Take the energy gap of Ag2CdGeS4 to be about 2.32 eV.

Consider ZnYb2S4, which has an energy gap of about 2.5 eV.

Take the energy gap of Tl4Sn5S12 to be 1.51 eV.

Ca2GeGa2S6O is a wide-gap material whose energy gap is 3.15 eV.